PbSbO2I
Bandgap: 2.48 eV

CsPb2Cl3.57Br1.43
Bandgap: 4.1 eV